Nb₃Se₅Cl₇ is a semiconductor whose bandgap is approximately 1.49 eV.

Another example is Cu3NbS3.2Se0.8, with a bandgap of around 2.43 eV.

HfNb is a metal, with no bandgap.

For Nb₂PdS₅, the bandgap is zero.

It takes 4.04 eV to lift an electron across the bandgap of Sr₅Nb₄O₁₅.

Nb₃Se₄ is a metal (Eg = 0 eV).